Measured properties

Experiment gives HfB2 (P6/mmm, polycrystal, along c, 298 to 1023 K) a linear thermal expansion coefficient of 6.81 10⁻⁶/K.
Experiments find that MgAgSb (I-4c2, 300 to 573 K) has a linear thermal expansion coefficient of 21 10⁻⁶/K.
Experiments find that MgO (Fm-3m, rock salt, 295 to 1073 K) has a linear thermal expansion coefficient of 13.4 10⁻⁶/K.
Experiment gives TiC0.2N0.8 (Fm-3m, 298 to 1273 K) a linear thermal expansion coefficient of 9.28 10⁻⁶/K.
Experiments find that LuPO4 (I41/amd, powder, along c, 298 to 1273 K) has a linear thermal expansion coefficient of 7.2 10⁻⁶/K.
Experiment gives MgTi2O5 (Cmcm, powder, pseudobrookite, along c, 298 to 873 K) a linear thermal expansion coefficient of 15.64 10⁻⁶/K.
Experiments find that FeAsS (P21/c, 300 to 673 K) has a linear thermal expansion coefficient of 10.3 10⁻⁶/K.
Experiments find that KCl (Fm-3m, 298 K) has a linear thermal expansion coefficient of 36.7 10⁻⁶/K.
Experiments find that LuVO4 (I41/amd, powder, along c, 298 to 1273 K) has a linear thermal expansion coefficient of 11.8 10⁻⁶/K.
Experiment gives K (Im-3m, 295 K) a linear thermal expansion coefficient of 83 10⁻⁶/K.
Experiments find that CuGaSe2 (I-42d, in the basal plane, 295 K) has a linear thermal expansion coefficient of 13.1 10⁻⁶/K.
Experiment gives Er (P63/mmc, in the basal plane, 295 K) a linear thermal expansion coefficient of 7.9 10⁻⁶/K.
Experiments find that CaTiO3 (Pnma, powder, along c, 298 to 1473 K) has a linear thermal expansion coefficient of 16.55 10⁻⁶/K.
Experiments find that ReB2 (P63/mmc, powder, along c, 300 K) has a linear thermal expansion coefficient of 4.8 10⁻⁶/K.
Experiment gives SnO2 (P42/mnm, in the basal plane, 295 K) a linear thermal expansion coefficient of 4 10⁻⁶/K.
Experiment gives Fe2N0.91 (P6322, powder, hexagonal epsilon, along c, 295 to 573 K) a linear thermal expansion coefficient of 17.1 10⁻⁶/K.
Experiments find that Mo0.9903W0.0097 (Im-3m, 298 to 373 K) has a linear thermal expansion coefficient of 4.9 10⁻⁶/K.
Experiments find that ZrN0.935 (Fm-3m, 82.5% dense, 298 K) has a linear thermal expansion coefficient of 6.401 10⁻⁶/K.
Experiment gives MgSiO3 (Pbca, powder, along b, 293 to 1094 K) a linear thermal expansion coefficient of 8 10⁻⁶/K.
Experiment gives Cu (Fm-3m, polycrystal, 323.15 K) a linear thermal expansion coefficient of 16.73 10⁻⁶/K.
Experiments find that Y2.94Sr0.06GaO6 (Cmc21, 97.61% dense, 295 to 1273 K) has a linear thermal expansion coefficient of 10.5 10⁻⁶/K.
Experiment gives CaF2 (Fm-3m, at 273 K) a linear thermal expansion coefficient of 18.85 10⁻⁶/K.
Experiment gives Fe0.98Rh1.02 (Pm-3m, film, 200 nm, 300 K) a linear thermal expansion coefficient of 8.17 10⁻⁶/K.
Experiments find that V5Si3 (I4/mcm, polycrystal, in the basal plane, 298 to 1273 K) has a linear thermal expansion coefficient of 9.3 10⁻⁶/K.